The forbidden gap is 0.33 eV for Ca₂NiOsO₆ and 1.43 eV for CaFeOS.